Table 7. Band gap of some solids
Material	Eg (eV)
Ba2ThS6	2.46
CdS (wurtzite)	2.42
Rh17S15	0
RbGaGeS4	3.26
Rb6Ta4S25	2.35
KHfCuS3	1.7
KBa2SnS4Cl	2.3
TlGaS2	2.45
BaTiS3	0.3
Cr2S3	0.9